Another example is BaBi4Ti4O15, with a bandgap of approximately 3.3 eV. SnPbO3 is characterized by a bandgap of about 2.8 eV. Ba2ZrTiO6 has a wider bandgap (3.3 eV) than CaIrO3 (0.34 eV). CsOs2O6 is a metal ($E_g$ = 0 eV). It takes about 6.3 eV to lift an electron across the bandgap of Sr3Al2O6. AgNb0.35Ta0.65O3 is a semiconductor with a bandgap of approximately 3.0 eV. The bandgap in MgBi2O6 amounts to 1.8 eV. How wide is the bandgap in CuNb3O8? It's 1.3 eV. Take the bandgap of K3GeS3(OH)(H2O) to be 3.7 eV.